Experimental results

BiSeI (Pnma, film) by measurement -> highest zone-centre phonon 181 cm⁻¹
CuS (P63/mmc, powder, hexagonal covellite) by measurement -> highest zone-centre phonon 474.6 cm⁻¹